Tb₂Mo₃Si₄ is a metal (Eg = 0 eV).

Mo₆Se₈ is a metal (Eg = 0 eV).

Mo₃C₂ is metallic, so its band gap is 0 eV.

What is the band gap of AlMo₃? It has none, as it is a metal.

The band gap of Mo₂Re is 0 eV, as it is metallic.

Cesium molybdenyl iodate is a wide-gap material. Its band gap is 3.1 eV.

Consider Y₂Mo₄O₁₅, which has a band gap of about 3.5 eV.

Rubidium molybdenyl iodate is a wide-gap material with a band gap of 3.1 eV.

Bi₂MoO₆ is characterized by a band gap of 2.7 eV.

MoVC is metallic, so its band gap is 0 eV.